Reported measurements

composition	value (experimental) [% of Mg replaced by Sc]
MgB2 (P6/mmm, polycrystal): Sc-rich edge of the miscibility gap in Mg1-xScxB2, as nominal x in percent (uncertainty 1): samples between about 2% and 12% Sc separate into two phases, and those from 12% to 27% form an AlB2-type solid solution	12